Take the bandgap of CeZn3P3 to be approximately 0.37 eV. What is the bandgap of CeOs2? It has none, as it is a metal. Sr2CeIrO6 is a narrow-gap material with a bandgap of around 0.3 eV. CeRu2Ge2 has no bandgap: it is a metal. Eg(cerium orthovanadate (CeVO4)) = 1.8 eV. CeCu3Al2 is metallic, so its bandgap is 0 eV.